Table 1. Band-gap energy of some solids
Material	Eg (eV)
gadolinium copper oxide	1.41
BiZn2VO6	2.4